Ca2BN2Cl
Band gap: 3.99 eV

BaB2O4
Band gap: 6.2 eV

LaB4
Band gap: 0 eV

LuB2Ru3
Band gap: 0 eV